Ce5Rh4 is a metal (Eg = 0 eV).

CeRh has no band gap: it is a metal.

CeCoSi has a band gap of 0 eV. It is a metal.

The band gap of CeV2BiO8 is about 1.69 eV.

Ce has a band gap of 0 eV. It is a metal.

Another example is CeYbS3, with a band gap of 1.3 eV.